Gd4Sb3
Band gap: 0 eV

Ba2AsSbSe5
Band gap: 1.43 eV